Another example is Na₃PS₄, with a gap of 4.05 eV. NaSb exhibits a gap of approximately 0.82 eV.